CaO (Fm-3m): Isothermal Anderson-Grüneisen parameter of rock-salt CaO, δT = -B_T (∂ ln α_V/∂p)_T, in the zero-pressure limit (positive means that pressure lowers the thermal expansion coefficient): upper end of the experimental range 5.01-6.19 over the temperatures measured. It comes from the temperature dependence of the bulk modulus and the expansion at 1 bar, not from expansion measured under pressure | experimental | value 6.19 dimensionless
Pb (Fm-3m, film, (111) face): Exponent alpha with which the even-odd oscillation of the work function dies away with thickness, as 1/N^alpha for N atomic layers, fitted to measurements on (111)-oriented Pb islands up to 14 layers thick on Si(111) | experimental | value 1.02 dimensionless
Sn3N4 (Fd-3m): Average mode Grüneisen parameter, -dln(frequency)/dln(volume), of the Raman bands of spinel Sn3N4, from their measured shifts with pressure; positive means the modes stiffen under compression | experimental | value 0.95 dimensionless
TiN (Fm-3m, powder): Mode Grüneisen parameter (-dln(frequency)/dln(volume)) of the transverse optical (TO) Raman band of rock-salt TiN, compressed in a diamond anvil cell up to about 60 GPa (volume compression, not uniaxial [001] stress). Positive means the band stiffens on compression. Uncertainty 0.04 | experimental | value 0.93 dimensionless
TaC (Fm-3m, powder): Logarithmic volume derivative q = dln(gamma)/dln(V) of the thermal Grüneisen parameter, fitted to pressure-volume-temperature data up to about 32 GPa and 1073 K. Positive means that gamma falls on compression. Poorly constrained: 1 ± 2 | experimental | value 1 dimensionless
SnO2 (P42/mnm): Mode Grüneisen parameter (B/ω)(dω/dP) of the A1g Raman mode (636 cm-1) of rutile-type SnO2 under hydrostatic pressure (positive means the frequency rises under compression) | experimental | value 1.73 dimensionless